YTaN₂O has a bandgap of 2.1 eV.

For BiTaO₄, $E_g$ = 2.7 eV.